The gap in CsPbBr2.7Cl0.3 amounts to 2.36 eV. How wide is the gap in CsTl0.84Cl3? It's approximately 2.5 eV.